| Crystal | Eg (eV) |
|---|---|
| Cu2CdGeS1.6Se2.4 | 1.61 |
| EuNiGe3 | 0 |
| Ga2GeSnSe6 | 1.98 |
| YbCu2Ge2 | 0 |
| Cr2Ge2Te6 | 0.6 |
| K2Ag2GeSe4 | 2.0 |